BaFe2(PO4)2
Gap: 1.5 eV

BaAl2B2O7
Gap: 6.19 eV

Ba2Pt9B6
Gap: 0 eV

Ba3Ta2Se9
Gap: 1.6 eV

BaSn5
Gap: 0 eV

Rb2Ba(MoO4)2
Gap: 4.4 eV